The energy gap is 2.28 eV in CuH3C4IN, against 2.04 eV in Cs3Sb2I9. Cu2I2Se6 is a semiconductor with an energy gap of 1.95 eV. Pb0.9Cd0.1I2 has an energy gap of 2.4 eV. SnI2 is a semiconductor. Its energy gap is 2.4 eV. BiBr0.5I0.5 is a narrow-gap material with an energy gap of 0.1 eV.